Take the band gap of Zn0.9Mn0.1Ga2Se4 to be 2.34 eV.

The valence and conduction bands of KBiSe2 (alloy) are separated by 0.84 eV.

The band gap of KCu4Se3 is 0 eV, as it is metallic.

K2HgSnSe4 (E_g = 2.01 eV) is a semiconductor.

For Al0.9In1.1Se3, E_g = 2.3 eV.

PdSSe (E_g = 0.65 eV) is a semiconductor.